Laboratory data

When ZnF2 (P42/mnm, 293 K) is measured, the unit cell is a = 4.7 Å, c = 3.13 Å, 11.6 Å³ per atom.

When NdAl0.93Ge0.98 (I41md, 295 K) is measured, the unit cell is a = 4.22 Å, c = 14.58 Å.

When NpSi2Ru2 (I4/mmm) is measured, the unit cell is a = 4.14 Å, c = 9.54 Å, 16.3 Å³ per atom.

Researchers measured LuFe4Cu3O12 (Pn-3, 100 K) and found that its unit cell is a = 7.29 Å, 9.7 Å³ per atom.